Measured properties

BaTiS3 (P63/mmc, along c, 255 to 325 K) by measurement -> linear thermal expansion coefficient 13.2 10⁻⁶/K
Au0.5Ag0.5 (Fm-3m, 273 to 373 K) by measurement -> linear thermal expansion coefficient 16.4 10⁻⁶/K